Manganese selenophosphate is characterized by a band gap of 2.27 eV. Manganese phosphide (MnP) is metallic, so its band gap is 0 eV. Scandium monophosphide (ScP) has a band gap of 1.1 eV. Another example is Ag7PbP3S12, with a band gap of 2.09 eV.